Laboratory data

[experimental] AsPd2 (Cmc21): unit cell = a = 3.245 Å, b = 16.844 Å, c = 6.576 Å, 14.98 Å³ per atom
[experimental] GeH16C4I4N2O2 (Pnma, 150 K): unit cell = a = 13.069 Å, b = 19.351 Å, c = 6.103 Å, 13.30 Å³ per atom
[experimental] La4B4Br5 (C2/m): unit cell = 25.61 Å³ per atom
[experimental] Ce6Mg23Ge (Fm-3m, 298 K): unit cell = a = 14.597 Å, 25.92 Å³ per atom
[experimental] LaCuTeO (P4/nmm, powder): unit cell = a = 4.181 Å, c = 9.342 Å
[experimental] RuB2 (Pmmn): unit cell = a = 2.867 Å
[experimental] K2H2C3O5 (P21/c, 295 K): unit cell = 13.12 Å³ per atom
[experimental] NiS1.40Se0.60 (Pa-3, 12 K): unit cell = a = 5.749 Å
[experimental] Na3InSb2 (P21/c): unit cell = 28.38 Å³ per atom
[experimental] Ca0.912Fe0.088O (Fm-3m): unit cell = a = 4.781 Å
[experimental] Gd2NiSi3 (P6/mmm, 295 K): unit cell = a = 3.983 Å, c = 4.098 Å
[experimental] CdPo (F-43m): unit cell = a = 6.665 Å
[experimental] B4H16N2O11 (P21, 90 K): unit cell = 8.24 Å³ per atom
[experimental] C10H8Br4CuN2 (P-1, 85 K): unit cell = 13.83 Å³ per atom
[experimental] H6C3N3Cl (P21/c, 293 K): unit cell = 10.74 Å³ per atom
[experimental] BaBPO5 (P3121): unit cell = a = 7.109 Å, c = 6.989 Å, 12.75 Å³ per atom
[experimental] Bi0.2Sb1.8Te3 (R-3m): unit cell = c = 30.39 Å
[experimental] HoRuSi (Pnma, powder, orthorhombic Co2Si type, 300 K): unit cell = a = 6.915 Å, b = 4.255 Å, c = 7.119 Å
[experimental] Re0.5Mo0.5C (Fm-3m, rocksalt): unit cell = a = 4.101 Å
[experimental] Na2Y2B2TeO10 (P21/c, 293 K): unit cell = 12.00 Å³ per atom
[experimental] Sc1.132Y0.490Yb0.111Fe0.081Zr0.058Mn0.030Er0.027Lu0.026Dy0.023Mg0.020Ca0.011Tm0.009Hf0.008Si1.950Al0.037O7 (C2/m): unit cell = a = 6.65 Å, c = 4.686 Å
[experimental] BaNdFe2O5 (Pmc21): unit cell = a = 3.916 Å, b = 7.633 Å, c = 8 Å, 13.28 Å³ per atom
[experimental] KNi3P3O11 (P21/c, 296 K): unit cell = 11.23 Å³ per atom
[experimental] SrCu2Ge2 (I4/mmm): unit cell = a = 4.28 Å, c = 10.31 Å
[experimental] Co3Sn1.2In0.8S2 (R-3m): unit cell = a = 5.328 Å, c = 13.425 Å
[experimental] Mo2.06S3 (P21/m): unit cell = a = 6.092 Å, b = 3.208 Å, c = 8.633 Å
[experimental] V2CdO4 (Fd-3m): unit cell = a = 8.695 Å, 11.74 Å³ per atom
[experimental] CoC4N14H6 (P-1, 293 K): unit cell = 10.45 Å³ per atom
[experimental] PrSi2 (I41/amd): unit cell = a = 4.148 Å, c = 13.67 Å
[experimental] C5HOS4Cl5 (P21/c, 293 K): unit cell = 18.94 Å³ per atom
[experimental] HgBi2S4 (C2/m): unit cell = a = 14.164 Å, b = 4.053 Å, c = 13.967 Å
[experimental] C16H15Si (P-1, 145 K): unit cell = 10.18 Å³ per atom